Li4MgGe2S7 has a forbidden gap of about 4.12 eV.

What is the forbidden gap of Ba2Mg(BO2)6? It is around 6.97 eV.